Ba₂ThCu₂S₅'s band gap is about 1.86 eV.

ZnS₂ is a semiconductor. Its band gap is around 2.7 eV.

ZrS is metallic, so its band gap is 0 eV.

CuAlS₂ has a band gap of 3.5 eV.

CuS₂ is metallic, so its band gap is 0 eV.

The conduction band of Na₂SrGeS₄ lies approximately 3.8 eV above its valence band.

What is the band gap of Eu₂ZnGe₂S₆O? It is approximately 2.35 eV.

The accepted value for the band gap of KYbSiS₄ is 2.34 eV.

The band gap in Cu₂SiS₃ amounts to approximately 2.56 eV.

CsCuZrS₃ has a 1.42 eV band gap.